Experimental results

- Ta3AlC2 (P63/mmc, powder): Unit-cell volume (two formula units) with 40% of the Ta replaced by Ti, (Ta0.6Ti0.4)3AlC2; smaller than the 158.73 A^3 reported earlier for pure Ta3AlC2: value (measured) 156 A^3
- Hf2Si (I4/mcm, polycrystal): Volume of the 12-atom tetragonal cell with all Si replaced by Al (Hf2Al), up from 222.65 A^3 in Hf2Si; across the continuous Hf2(Si,Al) solid solution the cell grows with Al content, lying slightly below Vegard's linear rule: value (measured) 246.46 A^3